By experiment, one obtains for NiWO4 (P2/c, nanostructure, UV-Vis-NIR absorbance) a band gap of 2.5 eV.

By experiment, one obtains for ZnS (F-43m, free exciton by contactless electroreflectance plus 41 meV binding energy from PL quenching, 300 K) a band gap of 3.72 eV.

By experiment, one obtains for Mg0.51Zn0.49O (P63mc, wurtzite, reflectance spectroscopy, 300 K) a band gap of 4.43 eV.

By experiment, one obtains for CuIn5Se8 (P-42m, film) a band gap of 1.32 eV.

By experiment, one obtains for LiNb0.75Ta0.25O3 (R3c, diffuse reflectance) a band gap of 4.1 eV.

Measurements on CuInS2 (I-42d, film, 436 nm, optical absorption) yield a band gap of 1.42 eV.

Measurements on HfS1.2Se0.8 (P-3m1, CdI2-type layered hexagonal, optical absorption, 300 K) yield a band gap of 1.66 eV.

Measurements on CaAs3 (P-1, roughly, at an unstated temperature, by magneto-infrared spectroscopy, on a single crystal) yield a band gap of 0.17 eV.

By experiment, one obtains for Bi2MoO6 (Pca21, film, gamma-Bi2MoO6 (Aurivillius), optical transmittance) a band gap of 2.85 eV.

Measurements on FeSe2 (Pnnm, film, optical measurement) yield a band gap of 1.03 eV.

Measurements on DyNbO4 (C2/c, powder, monoclinic fergusonite, diffuse reflectance, 300 K) yield a band gap of 4.9 eV.

By experiment, one obtains for Ga0.995B0.005Se (R3m, UV-Vis absorption, 295 K) a band gap of 1.98 eV.

By experiment, one obtains for CdIn2Se4 (P-42m, photocurrent spectral response in a photoelectrochemical cell) a band gap of 1.55 eV.

Measurements on Li0.062Ni0.938O (Fm-3m, diffuse reflectance) yield a band gap of 3.89 eV.

Measurements on KTi2BiO6 (P4mm, optical) yield a band gap of 3.31 eV.

Measurements on B0.03Ga0.97As (F-43m, film, photothermal deflection spectroscopy) yield a band gap of 1.38 eV.